With a bandgap of 21.58 eV, neon (Ne) is an insulator. Nd2SO2 is characterized by a bandgap of around 4.28 eV.